The forbidden gap of Ca3B6Rh8 is 0 eV, as it is metallic.

NaRhO2 has a 1.8 eV forbidden gap.

B4Rh4Th has a forbidden gap of 0 eV. It is a metal.

CaRh2 is a metal, with no forbidden gap.

PuRh2 has a forbidden gap of 0 eV. It is a metal.

The forbidden gap of RhP2 is around 1.0 eV.

U2SnRh2 has a forbidden gap of 0 eV. It is a metal.

It takes around 1.15 eV to lift an electron across the forbidden gap of RhAs2.

CeRh is a metal (E_g = 0 eV).

CeRh2 is a metal, with no forbidden gap.